{"formula": "HfRhGe (P-62m, McMillan)", "source": "lab-measured", "electron–phonon coupling constant": 0.49}
{"formula": "Mg4Pd7As6 (Im-3m, polycrystal, McMillan)", "source": "lab-measured", "electron–phonon coupling constant": 0.72}
{"formula": "CaPd2As2 (I4/mmm, McMillan)", "source": "lab-measured", "electron–phonon coupling constant": 0.474}
{"formula": "ZrOs2 (P63/mmc, polycrystal, McMillan)", "source": "lab-measured", "electron–phonon coupling constant": 0.53}
{"formula": "ZrN (Fm-3m, McMillan)", "source": "lab-measured", "electron–phonon coupling constant": 0.6266}
{"formula": "LaIr3Ga2 (P6/mmm, ceramic, hexagonal CeCo3B2-type, McMillan)", "source": "lab-measured", "electron–phonon coupling constant": 0.63}
{"formula": "Mo0.96Zr0.04B2 (P6/mmm, McMillan)", "source": "lab-measured", "electron–phonon coupling constant": 0.555}
{"formula": "TaIr2B2 (Cc, polycrystal, McMillan)", "source": "lab-measured", "electron–phonon coupling constant": 0.7}
{"formula": "Mo0.75Re0.25 (Im-3m, McMillan)", "source": "lab-measured", "electron–phonon coupling constant": 0.742}
{"formula": "La(P3Os)4 (Im-3, McMillan)", "source": "lab-measured", "electron–phonon coupling constant": 0.4}
{"formula": "HfGeIr (Pnma, polycrystal, McMillan)", "source": "lab-measured", "electron–phonon coupling constant": 0.65}
{"formula": "YNiSi3 (Cmmm, orthorhombic Cmmm, McMillan)", "source": "lab-measured", "electron–phonon coupling constant": 0.43}
{"formula": "Pb (Fm-3m, tunnelling)", "source": "lab-measured", "electron–phonon coupling constant": 1.55}
{"formula": "NbRh2B2 (P31, polycrystal, McMillan)", "source": "lab-measured", "electron–phonon coupling constant": 0.688}
{"formula": "PdTe2 (P-3m1, polycrystal, McMillan)", "source": "lab-measured", "electron–phonon coupling constant": 0.59}
{"formula": "LaSe (Fm-3m, McMillan)", "source": "lab-measured", "electron–phonon coupling constant": 0.42}
{"formula": "Ta4Pd3Te16 (C2/m, McMillan)", "source": "lab-measured", "electron–phonon coupling constant": 0.77}
{"formula": "SnSb (R-3m, McMillan)", "source": "lab-measured", "electron–phonon coupling constant": 0.52}
{"formula": "SrPd2P2 (I4/mmm, McMillan)", "source": "lab-measured", "electron–phonon coupling constant": 0.42}
{"formula": "Ta0.4Mo0.6B2 (P6/mmm, McMillan)", "source": "lab-measured", "electron–phonon coupling constant": 0.504}
{"formula": "SrGa0.1Al0.9Ge (P6/mmm, McMillan)", "source": "lab-measured", "electron–phonon coupling constant": 0.69}
{"formula": "TaSe2 (P63/mmc, McMillan)", "source": "lab-measured", "electron–phonon coupling constant": 0.397}
{"formula": "V3PN (Cmcm, polycrystal, McMillan)", "source": "lab-measured", "electron–phonon coupling constant": 0.55}
{"formula": "CsBi2 (Fd-3m, McMillan)", "source": "lab-measured", "electron–phonon coupling constant": 0.87}
{"formula": "In0.84Te (Fm-3m, cubic rocksalt with In vacancies, McMillan)", "source": "lab-measured", "electron–phonon coupling constant": 0.45}
{"formula": "Re3B (Cmcm, orthorhombic centrosymmetric Cmcm, McMillan)", "source": "lab-measured", "electron–phonon coupling constant": 0.64}
{"formula": "Hf3Ta2 (Im-3m, McMillan)", "source": "lab-measured", "electron–phonon coupling constant": 0.84}
{"formula": "Ti0.3217Hf0.3217Ta0.3217Nb0.035 (Im-3m, McMillan)", "source": "lab-measured", "electron–phonon coupling constant": 0.78}
{"formula": "ThPt4Ge12 (Im-3, polycrystal, McMillan)", "source": "lab-measured", "electron–phonon coupling constant": 0.66}
{"formula": "NbN (Fm-3m, McMillan)", "source": "lab-measured", "electron–phonon coupling constant": 0.906}
{"formula": "Re0.25Mo0.75 (Im-3m, McMillan)", "source": "lab-measured", "electron–phonon coupling constant": 0.69}
{"formula": "Ti0.0333Hf0.0333Ta0.0333Nb0.9 (Im-3m, McMillan)", "source": "lab-measured", "electron–phonon coupling constant": 0.84}